Laboratory data

ThAs1.23S0.77 (P4/nmm, in the basal plane, 300 K) was studied experimentally, and its resistivity equals 32 μΩ cm.

CeAgAl3 (Cmcm, orthorhombic PbSbO2Cl type, along b, 295 K) was studied experimentally, and its resistivity equals 30 μΩ cm.

As measured, Ti4SiC3 (P63/mmc, film, in the basal plane, 293 K) is found to have a resistivity of 35 μΩ cm.

As measured, CoSn (P6/mmm, along c, 295 K) is found to have a resistivity of 4.5 μΩ cm.

EuAuAs (P63/mmc, along c, 295 K) was studied experimentally, and its resistivity equals 430 μΩ cm.

As measured, SrFe2As1.3P0.7 (I4/mmm, 300 K) is found to have a resistivity of 220 μΩ cm.

TaTe4 (P4/mcc, along c, 300 K) was studied experimentally, and its resistivity equals 120 μΩ cm.

La3Te4 (I-43d, polycrystal, 295 K) was studied experimentally, and its resistivity equals 360 μΩ cm.

As measured, SrMoO3 (Pm-3m, perovskite, 295 K) is found to have a resistivity of 5 μΩ cm.

As measured, Ni3N (P6322, film, 295 K) is found to have a resistivity of 37 μΩ cm.

As measured, Cd2Os2O7 (Fd-3m, pyrochlore, 295 K) is found to have a resistivity of 750 μΩ cm.

As measured, SrIrO3 (Pnma, film, 50 nm, 300 K) is found to have a resistivity of 600 μΩ cm.